CePtSi has a band gap of 0 eV. It is a metal. What is the band gap of PtTh? It has none, as it is a metal. The band gap of PuPt₂ is 0 eV, as it is metallic. $E_g$(caesium hexachloroplatinate) = 2.16 eV.